Reported measurements

- GaAs (F-43m, for the 3d5/2 line, counted from the valence band's top, at room temperature, by x-ray photoemission, on a single crystal, for As): core-level binding energy (lab-measured) 40.47 eV
- NiS (R3m, give or take 0.2, for the 2p3/2 line, counted from the Fermi level, by x-ray photoemission, on a mineral sample fractured in vacuum, for S): core-level binding energy (lab-measured) 161.7 eV
- Sr3PbO (Pm-3m, for the 4f7/2 line, counted from the Fermi level, by x-ray photoelectron spectroscopy, on a single-crystalline film, for Pb): core-level binding energy (lab-measured) 136.1 eV
- In2O3 (Ia-3, for the 1s line, counted from the valence band's top, at room temperature, by x-ray photoemission, on a film, for O): core-level binding energy (lab-measured) 527.28 eV